What is the band gap of K₂Ce(PO₄)₂? It is 2.46 eV.

The band gap of CeNi₅ is 0 eV, as it is metallic.